With a band gap of 0.1 eV, ErNi0.96Sb is a narrow-gap material. For LaOs4Sb12, the band gap is zero. For SrOs4Sb12, the band gap is zero. SbSeBr is a semiconductor whose band gap is 1.84 eV.